Table 6. Band gap of some solids
Material	E_g (eV)
CuSe3Br	2.0
Cu2S (chalcocite)	1.2
copper gallium sulfide (CuGaS2)	2.43
ZnCu1.6Ag0.4SnSe4	0.95